Values from experiment

Experiments find that Sr6Li2Cr2N8O (P-1) has a unit cell of 15.2 Å³ per atom.
Experiments find that PrCuSe2 (P21/c) has a unit cell of b = 7.48 Å.
Experiment gives LuCeV2O8 (I41/amd) a unit cell of a = 7.21 Å, c = 6.36 Å.
Experiments find that Cs2TeI6 (Fm-3m, 293 K) has a unit cell of a = 11.69 Å.